CaC₆
Gap: 0 eV

B₄C
Gap: 2.09 eV

C₁₄H₁₄N₂O₂
Gap: 2.5 eV

MoVC
Gap: 0 eV

Ni(CN)₂
Gap: 2.0 eV

K₂HC₃N₃O₃
Gap: 4.94 eV